{"formula": "GaBr3 (P21/c)", "source": "measured", "unit cell": "32.76 Å³ per atom"}
{"formula": "Cu2SnS3 (Cmc21, powder)", "source": "measured", "unit cell": "a = 11.457 Å, b = 6.627 Å, c = 6.322 Å"}
{"formula": "YTiO3 (Pnma, orthorhombic perovskite (GdFeO3-type), Pnma setting, 20 K)", "source": "measured", "unit cell": "a = 5.69 Å, b = 7.583 Å, c = 5.318 Å"}
{"formula": "Zr(FeGe)6 (P6/mmm, powder, 300 K)", "source": "measured", "unit cell": "a = 5.053 Å, c = 8.028 Å"}
{"formula": "Rb1.54Cu0.77Ti7.23O16 (I4/m, 301 K)", "source": "measured", "unit cell": "a = 10.19 Å, c = 2.971 Å"}
{"formula": "TiS2 (P-3m1, 1T, CdI2-type)", "source": "measured", "unit cell": "a = 3.407 Å, c = 5.695 Å"}
{"formula": "Mn (P4132)", "source": "measured", "unit cell": "a = 6.315 Å, 12.59 Å³ per atom"}
{"formula": "CaSi2O5 (C2/c)", "source": "measured", "unit cell": "c = 6.543 Å"}
{"formula": "Ti2PbC (P63/mmc, powder)", "source": "measured", "unit cell": "a = 3.2 Å"}
{"formula": "AlBMo (Cmcm, polycrystal)", "source": "measured", "unit cell": "a = 3.21 Å, b = 13.98 Å, c = 3.1 Å"}
{"formula": "B2Mo (P6/mmm)", "source": "measured", "unit cell": "a = 3.05 Å, c = 3.113 Å, 8.36 Å³ per atom"}
{"formula": "Nd10Se14O (I41/acd, 293 K)", "source": "measured", "unit cell": "a = 15.598 Å, c = 20.629 Å, 25.10 Å³ per atom"}
{"formula": "LaLuO3 (P-3m1)", "source": "measured", "unit cell": "c = 6.12 Å"}
{"formula": "Co0.969Nb3S6 (P6322, 300 K)", "source": "measured", "unit cell": "a = 5.768 Å, c = 11.899 Å"}
{"formula": "C9H5BrNO2 (P21/c, 298 K)", "source": "measured", "unit cell": "11.17 Å³ per atom"}
{"formula": "LaMnO3 (Pnma, orthorhombic perovskite)", "source": "measured", "unit cell": "a = 5.542 Å, b = 5.732 Å"}
{"formula": "Eu2B2O5 (P21/c, powder)", "source": "measured", "unit cell": "b = 5.36 Å"}
{"formula": "Cu3Se2Cl2O6 (C2/m, 292 K)", "source": "measured", "unit cell": "15.19 Å³ per atom"}
{"formula": "Cs3Cu2I5 (Pnma)", "source": "measured", "unit cell": "a = 10.147 Å, b = 11.675 Å, c = 14.386 Å, 42.61 Å³ per atom"}
{"formula": "H12PtC6S3I2 (P212121, 296 K)", "source": "measured", "unit cell": "a = 7.673 Å, b = 12.401 Å, c = 12.975 Å, 12.86 Å³ per atom"}
{"formula": "GeS2 (I-42d)", "source": "measured", "unit cell": "c = 9.143 Å"}
{"formula": "SrNi10P6 (Pnma)", "source": "measured", "unit cell": "a = 15.993 Å, b = 6.473 Å, c = 8.735 Å, 13.30 Å³ per atom"}
{"formula": "SmRh2Si2 (I4/mmm, powder, tetragonal ThCr2Si2-type)", "source": "measured", "unit cell": "a = 4.056 Å, c = 10.04 Å"}
{"formula": "P2H16C3N2O8 (C2/c)", "source": "measured", "unit cell": "8.12 Å³ per atom"}
{"formula": "Y2S2O (P21/c, 293 K)", "source": "measured", "unit cell": "19.20 Å³ per atom"}
{"formula": "SrSO4 (Pnma)", "source": "measured", "unit cell": "a = 8.354 Å, b = 5.346 Å, c = 6.867 Å, 12.78 Å³ per atom"}
{"formula": "InH3C3O6 (P63, 298 K)", "source": "measured", "unit cell": "a = 12.546 Å, c = 6.928 Å, 12.11 Å³ per atom"}
{"formula": "GeO2 (P42/mnm)", "source": "measured", "unit cell": "a = 4.397 Å, c = 2.863 Å, 9.22 Å³ per atom"}
{"formula": "KZr6I14 (Cmce)", "source": "measured", "unit cell": "a = 15.933 Å, b = 14.377 Å, c = 12.952 Å, 35.32 Å³ per atom"}
{"formula": "Mo3S3Br (R-3)", "source": "measured", "unit cell": "a = 9.545 Å, c = 10.357 Å, 19.46 Å³ per atom"}
{"formula": "RbYbP4O12 (P21/c, 296 K)", "source": "measured", "unit cell": "13.08 Å³ per atom"}
{"formula": "CoO (Fm-3m, powder, rocksalt, 300 K)", "source": "measured", "unit cell": "a = 4.259 Å"}